Na2Ca2(CO3)3 is characterized by a band gap of approximately 6.05 eV.

The band gap of CF0.5 is 2.2 eV.

C2ReW is a metal, with no band gap.

MoC0.5B0.5 is metallic, so its band gap is 0 eV.

Another example is B4C, with a band gap of 2.09 eV.

What is the band gap of MgNi3C? It has none, as it is a metal.